With a band gap of 1.6 eV, In4SnSe4 is a semiconductor. Na3In2P3 is characterized by a band gap of approximately 1.27 eV. For Zn2In2S5, Eg = 2.62 eV. Consider Li2In2GeSe6, which has a band gap of 2.3 eV. The band gap of In3Ir is 0 eV, as it is metallic. How wide is the band gap in In(PO3)3? It's about 5.6 eV. In0.93Ga0.07As possesses a band gap of approximately 0.48 eV. Consider AgInSnSe4, which has a band gap of around 0.94 eV. InSbMoO6 is a semiconductor. Its band gap is about 2.9 eV. The accepted value for the band gap of strontium indate is 3.6 eV.